- GeRh (Pnma, polycrystal): Cubic lattice constant a of RhGe after the change from Pnma to the metastable B20 (FeSi-type, P2_13) structure, at room temperature and ambient pressure: value (measured) 4.8595 A
- Fe3Sn2 (R-3m, 295 K): Lattice constant c (hexagonal axes) of R-3m Fe3Sn2 under a hydrostatic pressure of 1 GPa at room temperature: value (measured) 19.734 A
- BaS (Fm-3m): Cubic lattice constant of rock-salt BaS compressed to a pressure of 5 GPa, down from 6.39 A at zero pressure: value (measured) 6.16 A
- Sb2Se3 (Pnma): Shortest Sb(2)-X bond (X = S, Se) of the SbX5 pyramid at the sulfide end of the Sb2Se3-Sb2S3 solid solution; it shortens continuously from 2.59 Å at the selenide end as S replaces Se: value (measured) 2.45 A
- Al2O3 (R-3c, powder, 77 K): Mean Cr-O bond length around Cr on the Al site in Al1.71Cr0.29O3 (14.5% of Al replaced), against a mean Al-O length of 1.915 A in pure Al2O3: value (measured) 1.965 A
- Se (R-3m, powder, 295 K): Lattice constant c (hexagonal axes) of beta-Po-type Se at a pressure of 148 GPa, where it coexists with bcc Se: value (measured) 2.6371 A
- Sn4Au (Ccce): Measured lattice constant c (the long stacking axis, which is b in Ccce) of AuSn4 described in the Aea2 structure (space group 41); the value itself, not a change from Ccce: value (measured) 11.707 A
- NiO (Fm-3m, film, 60 nm): Out-of-plane lattice constant c of a (001) NiO film held in biaxial tension at in-plane a = 4.211 A (about +0.8% in-plane strain, positive is tensile); c is contracted from 4.178 A in the unstrained bulk reference: value (measured) 4.16 A
- W (Pm-3n, film, 20 nm): Cubic lattice constant of W in the bcc (alpha) phase, 2 atoms per cell, in place of the A15 (Pm-3n, beta) phase, 8 atoms per cell, for which an equally thick film with 0.15 at.% N gave 5.03 A: value (measured) 3.17 A
- GaPO4 (C2221, powder): Typical metal-oxygen bond length at the tetrahedral site shared at random by Al and Ga (site average) in low-cristobalite Al0.5Ga0.5PO4, where half of the Ga is replaced by Al: value (measured) 1.74 A
- FeTe2 (Pnnm): Cubic lattice constant a of FeTe2 in the pyrite structure (Pa-3, four formula units per cell), made at high pressure, in place of the usual marcasite Pnnm structure. It is the lattice constant itself, not a change; the measured Pnnm cell listed beside it is 5.275 x 6.269 x 3.872 A (two formula units): value (measured) 6.2937 A
- Sr3Ti2O7 (I4/mmm, powder): Site-averaged (Ti,Fe)-O bond length along c to the outer apical oxygen (facing the rock-salt layer) with one Ti in 4 replaced by Fe; 1.887 A in undoped Sr3Ti2O7: value (measured) 1.91 A
- TiC (Fm-3m, film): Average relaxed cubic lattice constant of epitaxial TiN(001)/TiC0.5(001) superlattices with bilayer periods of 1.5 to 30 nm (the carbide layers are carbon-deficient): value (measured) 4.25 A
- GaAs (F-43m): Ga-As nearest-neighbour bond length (+/- 0.02 A) in GaAs1-xSbx, one value reported for compositions on both sides of the miscibility gap (Sb fraction x up to 0.10 and from 0.89 up); it stays distinct from the longer Ga-Sb bond: value (measured) 2.46 A
- Ba2NiAg2(SeO)2 (I4/mmm, powder, 5 K): Lattice constant c (I4/mmm chemical cell; twice the spacing of the Ni planes) of Ba2NiO2Ag2Se2 at 5 K in its G-type antiferromagnetic state, with neighbouring Ni spins antiparallel within each plane; the value itself, not a change on ordering: value (measured) 19.888 A
- NiAs (P63/mmc, powder): Lattice constant a of the orthorhombic Cmc21 superstructure of NiAs at room temperature (three times a of the hexagonal P63/mmc subcell): value (measured) 10.854 A
- CaO (Fm-3m, powder, 295 K): Cd-O nearest-neighbour bond length in rock-salt CaO with 50% of the Ca replaced by Cd, at room temperature: value (measured) 2.364 A
- InP (F-43m): In-P nearest-neighbour bond length in In0.70Ga0.30P (30% of the In replaced by Ga), shortened from 2.531 A in pure InP: value (measured) 2.521 A
- Sr5Sn3 (I4/mcm, 293 K): Mean distance from the 4-fold-site Sr to the mixed Si/Sn atoms of the 8-fold dumbbell site in Sr5Si1.25Sn1.75, where Si replaces 63% of the Sn on that site (shorter than the 3.404 A in pure Sr5Sn3): value (measured) 3.3612 A
- MnHO2 (P21/c, (Pnma setting): Lattice constant a (Pnma setting, the long axis) of MnOOH in the Pnma groutite structure instead of P21/c manganite; absolute value, not a change: value (measured) 10.667 A
- AlF3 (R-3c, powder, 295 K): Hexagonal lattice constant c of R-3c AlF3 compressed to 30.3 GPa, down from 12.4456 Å at ambient pressure: value (measured) 12.211 A
- BeO (P63mc): Lattice constant a under 3.8 GPa of hydrostatic pressure (down from 2.6983 Å at ambient pressure): value (measured) 2.6832 A
- NbN (P-6m2, powder): Lattice constant c of NbN in the NiAs-type structure (anti-NiAs δ' phase, P63/mmc, two Nb layers per cell); WC-type NbN, with one Nb layer per cell, has a measured c of 2.772 Å: value (measured) 5.538 A
- ZrSiO4 (I41/amd): Mean (Zr,Hf)-O bond length of the eightfold site with 99.4% of the Zr replaced by Hf; shorter than the 2.1954 A of the zircon end member in the same study: value (measured) 2.1875 A